potassium chlorate(VII)
Band gap: 6.0 eV

Cs2SnCl5.6Br0.4
Band gap: 3.87 eV